Experimental results

According to lab measurements, K (Im-3m, 298.15 K) has a heat capacity of 29.6 J/(mol K).
In the laboratory, Na2Ti6O13 (C2/m, powder, 298.15 K) shows a heat capacity of 397.3 J/(mol K).